Energy gap
- B4Ir4Tm: 0 eV
- thulium(III) sulfide: 2.43 eV
- Tm2Fe3Si5: 0 eV
- TmV2BiO8: 2.61 eV
- UCoGa5: 0 eV
- UAl2Si2: 0 eV